Band gap
- Cs2MgSn3Se8: 1.92 eV
- strontium orthostannate (Sr2SnO4): 4.6 eV
- tin diiodide: 2.4 eV
- Cu2BaSnSe4: 1.72 eV
- SnI2(O3F)2: 4.08 eV
- Cu2ZnSn0.8Si0.2Se4: 1.3 eV